When CaCr2O4 (Pmmn, in a coplanar 120° helical pattern, on a single crystal) is measured, the magnetic order is antiferromagnetic.
Researchers measured Er2CoGa8 (P4/mmm, of the Er moments, k = (0, 1/2, 0), at 0.3 K, by neutron diffraction, on a powder, for Er) and found that its magnetic order is antiferromagnetic.
Researchers measured V3O5 (P2/c, at low temperature) and found that its magnetic order is antiferromagnetic.
When UCo2Ge2 (I4/mmm, of the U moments, k = (0, 0, 1), at low temperature, for U) is measured, the magnetic order is antiferromagnetic.
When TaMnP (Pnma, in the crystal's own cell, with a small net moment, at 13.5 K, by neutron diffraction, on a powder) is measured, the magnetic order is antiferromagnetic.
When Na3Ni2BiO6 (C2/m, monoclinic layered honeycomb) is measured, the magnetic order is antiferromagnetic.
Researchers measured B6Co12Sm (R-3m) and found that its magnetic order is ferromagnetic.
When FeSi (P213, down to 1.8 K, by magnetic susceptibility and specific heat, on single crystals) is measured, the magnetic order is none.
Researchers measured Er2Rh3Si (R-3m, at 2 K, by magnetic susceptibility and magnetisation, on a polycrystal) and found that its magnetic order is ferromagnetic.
When CaCo(SiO3)2 (C2/c) is measured, the magnetic order is antiferromagnetic.
When MnCoGe (Pnma, of the Mn moments, for Mn) is measured, the magnetic order is ferromagnetic.
When GdNi3 (R-3m, at low temperature) is measured, the magnetic order is ferrimagnetic.